Experiment gives B4Rh4Th (P42/nmc) a superconducting temperature of 4.3 K. Experiment gives Nb3Rh (Pm-3n) a superconducting temperature of 2.5 K. Experiment gives Am (P63/mmc) a superconducting temperature of 0.79 K. Experiment gives Ir4Lu5Si10 (P4/mbm, within a charge-density-wave state) a superconducting temperature of 3.8 K. Experiments find that LuPd2Si2 (I4/mmm) has a superconducting temperature of 0.67 K. Experiments find that HoPdBi (F-43m, by ac susceptibility, on a single crystal) has a superconducting temperature of 0.75 K. Experiment gives TaSe2 (R3m, where the resistance reaches zero, by electrical resistivity, on a single crystal) a superconducting temperature of 2.6 K. Experiment gives HfOs2 (P63/mmc, by magnetisation, on a polycrystal) a superconducting temperature of 2.7 K. Experiments find that Ta3Sb (Pm-3n, in a somewhat non-stoichiometric sample, from the heat capacity, on a sintered polycrystal) has a superconducting temperature of 0.67 K. Experiment gives Hf (P63/mmc) a superconducting temperature of 0.13 K. Experiments find that W2B (I4/mcm) has a superconducting temperature of 3.2 K. Experiment gives ThN (Fm-3m) a superconducting temperature of 3.2 K. Experiment gives Nb2P5 (Pnma, roughly, by susceptibility and heat capacity, on a polycrystal) a superconducting temperature of 2.6 K. Experiments find that PdH (Fm-3m) has a superconducting temperature of 8.8 K. Experiment gives NbSe2 (P-6m2, by magnetisation, on a single crystal) a superconducting temperature of 6.2 K. Experiment gives Nb3Sn (Pm-3n, by four-point resistivity, on a polycrystal) a superconducting temperature of 18 K. Experiments find that Mo2C (Pbcn, by magnetisation measurements, on a powder) has a superconducting temperature of 3.2 K. Experiments find that LaRu4Sb12 (Im-3) has a superconducting temperature of 3.6 K. Experiments find that Ni3Bi2S2 (C2/m, roughly) has a superconducting temperature of 0.7 K. Experiment gives LuOs3B2 (P6/mmm, by resistivity, on a polycrystal) a superconducting temperature of 4.6 K.